Table 8. Forbidden gap of some solids
Material	$E_g$ (eV)
Cu₆Sn₅	0
Ca₃Ir₄Sn₁₃	0
Cs₂Sn₂IBr₅	1.71
Ba₂SnS₃F₂	3.21
Tl₂SnS₃	1.44
Pb0.94Sn0.06Se0.94Te0.06	0.16